What is the bandgap of Nb2B5? It has none, as it is a metal. NbRe is a metal (Eg = 0 eV). The accepted value for the bandgap of AgNbO3 is around 2.8 eV. The bandgap of FeNbO4 is 2.05 eV. It takes 1.65 eV to lift an electron across the bandgap of Nb8Cu2O21. The accepted value for the bandgap of LaNb3O9 is around 3.22 eV. The bandgap is 3.5 eV in CsNbWO6, against 2.36 eV in Sr2CrNbO6. SrNbO2N is known to have a bandgap of 1.8 eV. Another example is NbS2Cl2, with a bandgap of 1.89 eV.